RbSc(SeO3)2 possesses a band gap of approximately 4.9 eV. Cs4GeP4Se12 possesses a band gap of 2.0 eV. Ge2SeS is a semiconductor with a band gap of 1.28 eV. What is the band gap of SnSe0.7Te0.3? It is about 0.64 eV. How wide is the band gap in RbH3(SeO3)2? It's 4.84 eV. BaGa2SnSe6 is a semiconductor with a band gap of about 1.95 eV.